[measured] InSb (F-43m, 300 K): elastic constant C12 = 36 GPa
[measured] MnAl2O4 (Fd-3m): elastic constant C12 = 165 GPa